| Crystal | Energy gap (eV) |
|---|---|
| Ag2SrGeS4 | 1.73 |
| AgInGeSe4 | 1.58 |
| Ag2Ta4O11 | 3.9 |
| AgAl0.2Ga0.8O2 | 2.31 |